For Cs2FeP2Se6, the forbidden gap is around 2.02 eV. For LaBiFe2O6, the forbidden gap is around 2.17 eV. The forbidden gap of GdFe2BiO6 is 1.8 eV. Zr2Fe is metallic, so its forbidden gap is 0 eV. Another example is FeC2(SN)2, with a forbidden gap of approximately 3.2 eV. What is the forbidden gap of PrFe4As12? It has none, as it is a metal.